[experimental] Ni (Fm-3m): Change in the shear constant (c11-c12)/2 of fcc Ni for each 10 at.% Al in solid solution (negative means softer), from a linear fit to measurements on 0, 12.69 and 14.69 at.% Al, the alloys taken only at high temperatures where they are single phase: value = -1.715 GPa per 10 at.% Al